Experimental results

By experiment, one obtains for SrFe2As2 (Fmmm, powder, orthorhombic low-temperature phase, 60 K) a unit cell of a = 5.575 Å, b = 5.513 Å, c = 12.286 Å. Measurements on Y0.8La0.2 (P63/mmc) yield a unit cell of a = 3.664 Å, c = 5.812 Å. By experiment, one obtains for Cr2AlC (P63/mmc, powder, MAX phase (211), hexagonal) a unit cell of a = 2.857 Å, c = 12.801 Å. Measurements on TbFe6Ge6 (Cmcm, 250 K) yield a unit cell of a = 8.138 Å, b = 17.698 Å, c = 5.126 Å.